Researchers measured Fe2H3ClO3 (Pnma, 293 K) and found that its unit cell is a = 6.337 Å, b = 6.989 Å, c = 9.346 Å, 11.50 Å³ per atom.
Researchers measured TiCoO3 (R-3) and found that its unit cell is a = 5.052 Å, c = 13.939 Å, 10.27 Å³ per atom.
Researchers measured Cs3CuTeS9 (Cmce) and found that its unit cell is a = 21.072 Å, b = 13.173 Å, c = 11.948 Å, 29.61 Å³ per atom.
When Bi2Se3 (R-3m, rhombohedral layered, hexagonal setting) is measured, the unit cell is a = 4.134 Å, c = 28.68 Å.
When AgAuPd2 (Fm-3m) is measured, the unit cell is a = 3.978 Å.
Researchers measured KICl2 (P21/c) and found that its unit cell is 33.47 Å³ per atom.
Researchers measured C8H5ClN2O6 (P-1, 93 K) and found that its unit cell is a = 4.858 Å, b = 9.444 Å, c = 11.369 Å.
When Ca2SiO5 (Pbca) is measured, the unit cell is a = 9.22 Å, b = 10.61 Å, c = 9.34 Å, 14.28 Å³ per atom.
Researchers measured C4Cl6Ge2O4Ru (P21/c) and found that its unit cell is b = 10.025 Å.
Researchers measured Er2PdGe6 (Cmce) and found that its unit cell is a = 8.112 Å, b = 8.007 Å, c = 21.399 Å.
When Cu2GeS1.8Se1.2 (Imm2) is measured, the unit cell is a = 3.839 Å, b = 11.541 Å.
Researchers measured Co2SnC8Cl2O8 (P21/c) and found that its unit cell is 19.40 Å³ per atom.
When Co2B4Mo (Immm) is measured, the unit cell is a = 3.018 Å, b = 3.079 Å, c = 12.57 Å, 8.34 Å³ per atom.
Researchers measured Ca3B6Rh8 (Fmmm) and found that its unit cell is a = 5.5 Å, b = 9.698 Å, c = 17.047 Å, 13.37 Å³ per atom.
When Li0.031Ni0.969O (Fm-3m) is measured, the unit cell is a = 4.168 Å.
When As2S2O9 (P21/c) is measured, the unit cell is 14.13 Å³ per atom.